The valence and conduction bands of SnS are separated by 1.08 eV.

What is the band gap of AuSn2? It has none, as it is a metal.

It takes around 0.71 eV to lift an electron across the band gap of Si0.068Ge0.916Sn0.016.

How wide is the band gap in Cs2SnCl4.86Br1.14? It's around 4.03 eV.

K2HgSnSe4 is known to have a band gap of approximately 2.01 eV.

K2Na2Sn3S8 has a 2.38 eV band gap.